Values from experiment

In the laboratory, SrPSe3 (P21/c) shows a unit cell of b = 7.788 Å.
In the laboratory, C3H7O2N (Pna21, 293 K) shows a unit cell of a = 12.007 Å, b = 6.029 Å, c = 5.832 Å, 8.12 Å³ per atom.